| Crystal | Bandgap (eV) |
|---|---|
| Pb5Sb8S17 | 1.5 |
| LaOBiS2 | 1.0 |
| Ca2GeGa2S6O | 3.15 |
| CdAg2(PS3)2 | 2.49 |